- Mg(GaO2)2 (Fd-3m, 295 K): thermal conductivity (lab-measured) 14.44 W/(m K)
- Zn0.78Mg0.22Se (P63mc, 295 K): thermal conductivity (lab-measured) 3.392 W/(m K)
- SnTe (Fm-3m, polycrystal, subtracted, 295 K): thermal conductivity (lab-measured) 2.02 W/(m K)
- CdSe (P63mc, 295 K): thermal conductivity (lab-measured) 7.498 W/(m K)
- TiS3 (P21/m, polycrystal, 95% dense, 323 K): thermal conductivity (lab-measured) 3.5 W/(m K)
- SrHfO3 (Pnma, at 300 K): thermal conductivity (lab-measured) 5.2 W/(m K)
- PbTe0.2Se0.8 (Fm-3m, subtracted, 295 K): thermal conductivity (lab-measured) 0.89 W/(m K)
- Ge2Sb2Te5 (Fm-3m, film, 295 K): thermal conductivity (lab-measured) 0.45 W/(m K)
- Se (P3221, in the basal plane, 300 K): thermal conductivity (lab-measured) 1.3 W/(m K)
- SrHfO3 (Pnma, polycrystal, 300 K): thermal conductivity (lab-measured) 5.125 W/(m K)
- AgSbTe2 (Fm-3m, 300 K): thermal conductivity (lab-measured) 0.65 W/(m K)
- Mn0.97Fe0.02Mg0.005CO3 (R-3c, 296 K): thermal conductivity (lab-measured) 5.59 W/(m K)